Ag2PbGeS4 exhibits a bandgap of 1.68 eV.

Na0.3K0.7Ag2PS4 (Eg = 2.89 eV) is a semiconductor.

With a bandgap of approximately 3.55 eV, TaAgSe2O7 is a wide-gap material.

NaAg2 is metallic, so its bandgap is 0 eV.

Another example is Ag3AsS3, with a bandgap of 2.0 eV.

Ag2O is a semiconductor whose bandgap is around 1.2 eV.

RbAgSe4 exhibits a bandgap of 1.58 eV.

The bandgap in AgLu(MoO4)2 amounts to approximately 3.08 eV.

For Ag2CO3, the bandgap is around 2.5 eV.

What is the bandgap of CeAgSb2? It has none, as it is a metal.